Eg(LiGaTe2) = 2.31 eV.

LaMg6Ga6S16 has a band gap of 3.0 eV.

How wide is the band gap in NiGa2S4? It's 1.5 eV.

What is the band gap of Ga2Mo2C? It has none, as it is a metal.

Ni2MnGa is a metallic conductor, and has no band gap.

Al0.25Ga0.25In0.5P is known to have a band gap of 2.25 eV.